Cr2GeC is metallic, so its forbidden gap is 0 eV.

With a forbidden gap of about 8.0 eV, C6H6 is an insulator.